Reported measurements

| compound | unit cell, lab-measured |
|---|---|
| CeRhSi3 (I4mm) | a = 4.237 Å |
| H8C5N2O2 (P21/c) | 9.65 Å³ per atom |
| ZnP2H24C4N4Cl4O6 (P21/c, 293 K) | 9.33 Å³ per atom |
| NdMn2Si2 (I4/mmm) | a = 3.996 Å, c = 10.478 Å, 16.73 Å³ per atom |
| TmFe4Cu3O12 (Im-3, 100 K) | a = 7.292 Å, 9.69 Å³ per atom |
| Co2MnSn0.25Sb0.75 (Fm-3m) | a = 5.962 Å |
| Na7Al2B13H4O28 (C2/c, 293 K) | 10.28 Å³ per atom |
| Ti0.94Nb0.154Al0.906 (P4/mmm) | c = 4.061 Å |
| BaCu2Se2 (I4/mmm) | c = 13.185 Å |
| Te (P3121, trigonal chain structure) | a = 4.451 Å, c = 5.926 Å |
| Zn4B6SeO12 (I-43m, 280 K) | a = 7.684 Å, 9.86 Å³ per atom |
| LaNi0.45Co0.05Ti0.5O3 (Pnma) | a = 5.528 Å, b = 7.825 Å, c = 5.538 Å |
| FeF2 (P42/mnm) | a = 4.694 Å, c = 3.31 Å, 12.16 Å³ per atom |
| Al2ZnSe4 (I-4) | a = 5.503 Å, c = 10.9 Å, 23.58 Å³ per atom |
| AgSbO3 (Fd-3m, powder) | a = 10.27 Å |
| C6H6CdN4O4 (P-1, 223 K) | 10.62 Å³ per atom |
| Mo0.810Zr0.034B2 (P6/mmm) | a = 3.045 Å, c = 3.159 Å |
| K2Fe2S3O12 (P213, 293 K) | a = 10.005 Å, 13.18 Å³ per atom |
| Li0.114Na0.836Ba0.05Nb0.95Ti0.05O3 (Pbcm, orthorhombic perovskite, Pbma setting, 300 K) | a = 5.572 Å, b = 15.589 Å, c = 5.522 Å |
| SmTlPd (P-62m) | a = 7.787 Å, c = 3.842 Å, 22.42 Å³ per atom |
| EuNi2Sb2 (P4/nmm, 295 K) | a = 4.489 Å, c = 10.163 Å |
| TaO2F (Pm-3m) | a = 3.896 Å |
| LiFePO4 (Pnma, powder, olivine, Pnma setting) | a = 10.337 Å, b = 6.011 Å, c = 4.695 Å |
| C32H40N2S2 (P-1, 100 K) | b = 11.088 Å |